Experimental results

[measured] Bi4Ir (R-3m, 293 K): unit cell = a = 26.57 Å, c = 7.02 Å, 31.8 Å³ per atom
[measured] K2Th3MgMo8O32 (C2/c, 293 K): unit cell = 17.1 Å³ per atom
[measured] Gd2GaB13H10C4O29 (C2/c, 293 K): unit cell = 11.6 Å³ per atom
[measured] LiInSe2 (Pna21, powder): unit cell = a = 7.2 Å, b = 8.43 Å, c = 6.8 Å
[measured] K3YbV2O8 (P-3m1, 293 K): unit cell = a = 5.85 Å, c = 7.57 Å, 16.0 Å³ per atom
[measured] C6H4BBr3N2Se (P21/c): unit cell = a = 7.57 Å, b = 7.31 Å, c = 19.03 Å
[measured] CuH6C4O6 (P21/c, 290 K): unit cell = 9.7 Å³ per atom
[measured] TaFeSi (Pnma, powder): unit cell = a = 6.16 Å, b = 3.71 Å, c = 7.09 Å